| Material | Eg (eV) |
|---|---|
| SrSn4 | 0 |
| Sn2P2Se6 | 1.73 |
| LuPd2Sn | 0 |
| LaRhSn | 0 |
| Cu2MnSnS4 | 1.59 |
| CsInSnS4 | 2.92 |